PrLuSe3 is known to have a band gap of 1.56 eV.

Take the band gap of AgFeSe2 to be about 0.23 eV.

For Tl2SnHgSe4, Eg = 1.26 eV.

The accepted value for the band gap of RbHfCuSe3 is 1.2 eV.

The band gap of Li2In2GeSe6 is around 2.3 eV.

It takes approximately 0.7 eV to lift an electron across the band gap of CrSbSe3.